LiGaTe2 is a semiconductor whose energy gap is around 2.31 eV. Take the energy gap of Te to be approximately 0.33 eV. RuTe2 has a 0.25 eV energy gap. It takes approximately 0.6 eV to lift an electron across the energy gap of YCuTe2. ZnTe is characterized by an energy gap of about 2.26 eV. For ThTc2, the energy gap is zero.